Gap
- Ba2YGaTe5: 1.08 eV
- Y3Ir: 0 eV
- Y2PdGe3: 0 eV
- YBa2Cu3O6: 1.7 eV
- YMg2Cu9: 0 eV
- Cu3YTe3: 0.72 eV